Ag5Cd8 is a metal ($E_g$ = 0 eV). Consider silver aluminum sulfide, which has an energy gap of around 3.13 eV. Cu0.55Ag0.4InTe2 is a semiconductor with an energy gap of 0.89 eV. The energy gap in Cs2Ag2SnS4 amounts to 2.72 eV.